Reported measurements

According to lab measurements, CdCr2Se4 (Fd-3m) has a unit cell of a = 10.73 Å.